YbNi₄As₂ is a metallic conductor, and has no band gap. YbAs has no band gap: it is a metal. Yb is a metallic conductor, and has no band gap. ZnYb₂S₄ is a semiconductor with a band gap of approximately 2.5 eV. YbCdSn is a metal, with no band gap. YbZnSn is a metallic conductor, and has no band gap.